What is the band gap of Sr3Sc2Cu2S2O5? It is 3.14 eV.

The band gap of K(NiS)2 is 0 eV, as it is metallic.

Going from PdS2 to Cd4SiS6, the band gap rises from 0.7 eV to 2.75 eV.

The conduction band of Sr2ZnGe2OS6 lies around 3.3 eV above its valence band.

AlRu has a band gap of 0 eV. It is a metal.